Laboratory data

## InAs (F-43m)
Experimental results
static permittivity: 15

## TbMnO3 (Pnma, along a, 300 K)
Experimental results
static permittivity: 16

## Ca2MgSi2O7 (P-421m, in the basal plane)
Experimental results
static permittivity: 12

## Ca4GdB3O10 (Cm, along c)
Experimental results
static permittivity: 10

## HoVO4 (I41/amd, polycrystal)
Experimental results
static permittivity: 13

## TlCl (Pm-3m, 293 K)
Experimental results
static permittivity: 33

## ThO2 (Fm-3m, 295 K)
Experimental results
static permittivity: 20

## Sr2ZnGe2O7 (P-421m, polycrystal)
Experimental results
static permittivity: 8.5

## Sr5Ta4O15 (P-3m1, powder)
Experimental results
static permittivity: 41

## YInO3 (P63cm, 295 K)
Experimental results
static permittivity: 10

## PbSe (Fm-3m)
Experimental results
static permittivity: 280

## Sr3Ti2O7 (I4/mmm, film, Ruddlesden-Popper n=2, in the basal plane, 295 K)
Experimental results
static permittivity: 54

## Ca4NdB3O10 (Cm, along b)
Experimental results
static permittivity: 16

## Ca3WO6 (P21/c, polycrystal)
Experimental results
static permittivity: 15

## C2H9N4O4P (Cc, least principal value, 293 K)
Experimental results
static permittivity: 4.5

## Ag2MoO4 (Fd-3m, polycrystal)
Experimental results
static permittivity: 8.1

## La0.6Y1.4O3 (P-3m1, hexagonal)
Experimental results
static permittivity: 26

## Ba3LaNb3O12 (R-3)
Experimental results
static permittivity: 44

## Cu(BiO2)2 (P4/ncc, in the basal plane)
Experimental results
static permittivity: 18